The band gap of LiC12 is 0 eV, as it is metallic.

LiTa3(Bi2O7)2 is a wide-gap material. Its band gap is 3.5 eV.